| Compound | Eg (eV) |
|---|---|
| BiCuTeO | 0.4 |
| Ag1.5Cu1.5PS4 | 2.37 |
| Sr₂ScO₃CuSe | 2.95 |
| Cu₂EuGeS₄ | 2.32 |
| EuCu₂SnSe₄ | 1.55 |
| Li₃CuO₃ | 0.88 |
| Cu₃Cd₂In₃S₈ | 1.43 |
| K₂TiCu₂S₄ | 2.04 |
| Cu₂V₂O₇ | 2.2 |
| Cu₂Sb | 0 |